Consider K2Pb3C3O9F2, which has a band gap of 4.32 eV. Consider DyVO4, which has a band gap of around 3.72 eV.